Pb3Th is metallic, so its band gap is 0 eV.

ThPt2B2C has a band gap of 0 eV. It is a metal.

Th3As4 is known to have a band gap of 0.43 eV.

Th3Al2 is a metal (Eg = 0 eV).